Tl2S is a semiconductor with a band gap of 1.2 eV.

TlTaS3 is a semiconductor. Its band gap is 0.78 eV.

The band gap of LaTiO3 is 0.2 eV.

TiGe2 is a metallic conductor, and has no band gap.

The band gap of Ti2InC is 0 eV, as it is metallic.

IrTi is a metal, with no band gap.

TiOBr and Ti0.995V0.005O2 have band gaps of 1.65 and 3.21 eV, respectively.

Ti2CuS4 is a metal, with no band gap.

Fe10Ti10O35 exhibits a band gap of approximately 2.5 eV.